Values from experiment

When SnWO4 (P213) is measured, the unit cell is a = 7.299 Å. Researchers measured H5C3SN (C2/c, 293 K) and found that its unit cell is 10.29 Å³ per atom.